Experimental results

Ba2Mn3Sb2O2 (I4/mmm, for Mn, 6 K) by measurement -> ordered moment 3.56 μB